For Li0.5Ag0.5GaSe2, Eg = 2.2 eV. Ba4SiSb2Se11 is known to have a gap of approximately 1.43 eV.